Some typical values of the band gap are 0 eV for La3Pd5Si, 0 eV for PdCoO2, 0 eV for Pd2YSn, 0 eV for CaPd2Bi2, 0 eV for polonium, 1.56 eV for PrLuSe3, 0 eV for PrRu4Sb12, 0 eV for PrAg2In, 3.06 eV for praseodymium orthovanadate and 2.6 eV for PrSF.